Some typical values of the bandgap are 3.1 eV for CsHgNCl₂O₃, 2.9 eV for CsEuBr₃, 0 eV for CsOs₂O₆, 1.02 eV for Cs₂TiI₆, 0 eV for Cs, 3.04 eV for Cs₂PbI₂Cl₂, 2.05 eV for Cs₃Bi₂I₆Br₃, 3.5 eV for CsAl0.33W1.67O6, 5.76 eV for CsGeB₃O₇ and 3.6 eV for CsLaGeS₄.